GaHf₂
Band gap: 0 eV

LiBa₂GaS₄
Band gap: 3.54 eV

RuGa₂
Band gap: 0.42 eV

Li₂Ga₂GeS₆
Band gap: 3.51 eV

ZnGa₂GeN₄
Band gap: 3.02 eV

Ir₂Ga₉
Band gap: 0 eV